Gd4Ti(SeO)4 is a narrow-gap material whose band gap is 0.38 eV. It takes around 1.02 eV to lift an electron across the band gap of cesium titanium(IV) iodide. Titanium(IV) telluride is metallic, so its band gap is 0 eV. The conduction band of lithium hexatitanate lies 3.52 eV above its valence band. Take the band gap of lanthanum titanium trioxide to be approximately 0.2 eV. Titanium hydride is a metal, with no band gap.